Values from experiment

In the laboratory, Te2Rh (Pa-3) shows a unit cell of a = 6.441 Å, 22.27 Å³ per atom.
In the laboratory, C10H7Br3N2O (P-1, 93 K) shows a unit cell of 12.64 Å³ per atom.
According to lab measurements, EuIn2As2 (P63/mmc, 90 K) has a unit cell of a = 4.207 Å, c = 17.889 Å, 27.42 Å³ per atom.
In the laboratory, C6H6O5N2 (C2/c, 150 K) shows a unit cell of 9.99 Å³ per atom.